NaSbSe2 possesses a bandgap of 1.3 eV.

The conduction band of Na2Zn2S3 lies 3.6 eV above its valence band.

Sodium hexatitanate (Na2Ti6O13) possesses a bandgap of about 3.5 eV.

NaAsSe2 has a 1.87 eV bandgap.